Gap
- Rh₂Y₃: 0 eV
- RhTeCl: 0.7 eV
- Rh₃La₇: 0 eV
- NbRh: 0 eV
- B₄Rh₄Th: 0 eV
- RhSn₂: 0 eV
- LaRhGe₃: 0 eV
- LaRh₃: 0 eV
- B₄NdRh₄: 0 eV
- CeRh₂: 0 eV